Energy gap
- SrRuO₃: 0 eV
- BaMoO₄: 4.43 eV
- LiVO₃: 3.1 eV
- ScNb(PbO₃)₂: 3.2 eV